Mg10Ir19B16 has a band gap of 0 eV. It is a metal. With a band gap of approximately 1.2 eV, IrSi3As3 is a semiconductor. CeIr5 is a metal, with no band gap. Ir2Sc is metallic, so its band gap is 0 eV.